Reported measurements

- SnS0.8Se1.2 (P-3m1, piezoreflectance, 300 K): band gap (measured) 1.53 eV
- BaZn2As2 (I4/mmm, film, tetragonal ThCr2Si2-type, FTIR transmittance and reflectance): band gap (measured) 0.2 eV
- NiWO4 (P2/c, powder, monoclinic wolframite, optical absorption, 300 K): band gap (measured) 3.0 eV
- Sr2V2Se3O13 (P21/c, powder, UV-vis diffuse reflectance): band gap (measured) 2.96 eV
- CdTe (F-43m, film, cubic zincblende, optical transmittance, 300 K): band gap (measured) 1.49 eV
- Cu0.75Ag0.2InTe2 (I-42d, powder optical absorption, 295 K): band gap (measured) 0.93 eV
- Si0.85Ge0.15 (Fd-3m, photoluminescence, 25 K): band gap (measured) 1.1 eV
- Ba2YGaTe5 (Cmc21, powder, diffuse reflectance): band gap (measured) 1.08 eV
- EuCu2GeSe4 (Ama2, diffuse reflectance): band gap (measured) 1.74 eV
- TlInS2 (C2/c, layered, fundamental absorption edge): band gap (measured) 2.28 eV
- Y4Ti(SeO)4 (C2/m, polycrystal, transport gap: twice the Arrhenius activation energy of conductivity below 300 K): band gap (measured) 0.32 eV
- CsF (Fm-3m): band gap (measured) 9.9 eV
- P (Cmce, surface, black phosphorus (orthorhombic, layered), scanning tunnelling spectroscopy, 77 K): band gap (measured) 0.26 eV
- YbB12 (Fm-3m, cubic dodecaboride, Arrhenius fit of electrical resistivity): band gap (measured) 0.01 eV
- Ga0.999B0.001Se (R3m, UV-Vis absorption, 295 K): band gap (measured) 1.98 eV
- Mg3N2 (Ia-3): band gap (measured) 2.8 eV
- Dy4O4Se3 (Cmcm, powder, diffuse reflectance): band gap (measured) 1.32 eV
- LiGaTe2 (I-42d): band gap (measured) 2.41 eV
- CdF2 (Fm-3m, an indirect gap, at an unstated temperature): band gap (measured) 7.8 eV
- Pb0.9Cd0.1I2 (P63mc, 4-layer polytype, room-temperature absorption): band gap (measured) 2.4 eV
- SrGeO3 (Pm-3m, cubic perovskite): band gap (measured) 2.8 eV
- KCuCe2S6 (C2/c, powder, diffuse reflectance, 295 K): band gap (measured) 1.8 eV
- TaO2 (P42/mnm, film, spectroscopic ellipsometry (Mott gap)): band gap (measured) 0.3 eV
- MoSe2 (P63/mmc, few layer, 2 layers, double layer, scanning tunnelling spectroscopy, 77 K): band gap (measured) 1.58 eV